The forbidden gap is 2.65 eV for Zn0.12Mn0.88Ga2Se4, 3.35 eV for zinc monoxide (ZnO), 2.2 eV for zinc rhodate (ZnRh2O4), 0.56 eV for zinc monoantimonide (ZnSb), 1.83 eV for ZnSc2S2.8Se1.2, 1.8 eV for ZnBi2O6, 4.76 eV for Zn0.4Mg0.6WO4, 1.41 eV for Cu1.85Zn0.66Cd0.44SnS4.1, 3.5 eV for zinc tin trioxide (ZnSnO3) and 1.63 eV for CZGeSe (Cu2ZnGeSe4).